HfS1.66Se0.34 is a semiconductor whose bandgap is around 1.73 eV.

Na₂ZnGe₂S₆ is known to have a bandgap of 3.25 eV.

Take the bandgap of TlSbP₂S₆ to be 2.34 eV.

Bi1.1Sb0.9Te2S is a narrow-gap material with a bandgap of about 0.36 eV.

How wide is the bandgap in Sm₂Mn₃Sb₄S₁₂? It's about 1.5 eV.

It takes around 1.9 eV to lift an electron across the bandgap of InS.

CsHfCuS₃ is known to have a bandgap of about 1.7 eV.

Er₂S₃ has a 2.58 eV bandgap.

The valence and conduction bands of SrZnGeS₄ are separated by approximately 3.63 eV.

The bandgap of Ba₃Zr₂S₇ is 1.28 eV.